Table 6. Gap of some solids
Material	E_g (eV)
RuAs2	0.8
AsSBr	2.5
AgAsS2	2.08
RbSnAsS5	2.07
CdAs2	1.0
In0.91Ga0.09As	0.47
CaRbFe4As4	0
LaZnAsO	1.5
Rb7NbAs4	1.8
As	0.3